[lab-measured] MgTiO3 (R-3, powder, 295 K): Pressure slope of the Raman mode at 306 cm-1 (TiO6 translation, assigned Eg by the authors), linear fit from 0 to 12 GPa; positive means the frequency rises on compression: value = 2.006 cm-1/GPa
[lab-measured] HfSiO4 (I41/amd, powder, 295 K): Pressure derivative dν/dP of the hafnon Raman band at 214.2 cm-1 (overlapping Eg + B1g external modes), linear fit below 20.6 GPa at room temperature; negative means the mode softens on compression (no pressure medium, so not strictly hydrostatic): value = -0.5 cm-1/GPa